| Crystal | Gap (eV) |
|---|---|
| PbBi0.4Sb1.6Te4 | 0.16 |
| CsPbBr2.1Cl0.9 | 2.47 |
| La2PbSe4 | 1.26 |
| RbPb2Cl5 | 4.83 |
| PbTe0.5Se0.35S0.15 | 0.33 |
| Pb5Sb4S11 | 1.32 |